Cobalt monogermanide (CoGe) has no band gap: it is a metal. With a band gap of around 0.7 eV, germanium(II) telluride (GeTe) is a semiconductor. Cesium germanium iodide (CsGeI3) is a semiconductor. Its band gap is approximately 1.6 eV. Zr5Ge3 is metallic, so its band gap is 0 eV. SrCdGeS4 exhibits a band gap of around 2.6 eV. The band gap in MnZn(GeN2)2 amounts to around 2.6 eV.